Some typical values of the band gap are 0.9 eV for chromium antimony trisulfide (CrSbS3) and 1.55 eV for Cu2BaSnSe3S.